| Crystal | Band gap (eV) |
|---|---|
| Zn4In2S7 | 2.79 |
| hafnium(IV) sulfide | 1.96 |
| SnSe0.87S0.1I0.03 | 0.93 |
| Cs2SnS14 | 2.44 |
| (K3I)SmB12(GaS4)3 | 2.35 |
| Tl2SiS3 | 2.6 |
| copper tungsten sulfide (Cu2WS4) | 2.1 |
| cadmium thiogermanate | 2.52 |
| NaInS1.5Se0.5 | 2.89 |
| KCu4S3 | 0 |